Consider CsCdAuS2, which has a band gap of about 3.06 eV. The band gap in Fe2SiS4 amounts to about 1.54 eV. Na2Ga2SnS6 is a semiconductor whose band gap is 2.29 eV. Ba3Sc0.5In1.5O5Cu2S2's band gap is 2.09 eV. FeS possesses a band gap of around 0.1 eV. For Pb4SCl6, Eg = 2.5 eV. For BaPS3, the band gap is around 4.3 eV. Pb9Sb8S21 is a semiconductor. Its band gap is 1.5 eV. For TaS3, Eg = 0.14 eV. Fe2GeS4 is a semiconductor whose band gap is 1.36 eV.